The valence and conduction bands of HfNCl are separated by 3.5 eV. Pb0.4Ca0.3Sr0.3MoO4 is a wide-gap material whose band gap is around 3.4 eV. HoMo6S8 is a metal ($E_g$ = 0 eV). Mo3Ge has no band gap: it is a metal. The band gap of ErMo6Se8 is 0 eV, as it is metallic. MoAl3 is a metal ($E_g$ = 0 eV).